| Material | Eg (eV) |
|---|---|
| Zn4B6O13 | 5.8 |
| CuFeO2 | 1.5 |
| Ca2Ge7O16 | 5.5 |
| Sr2ZnTeO6 | 4.14 |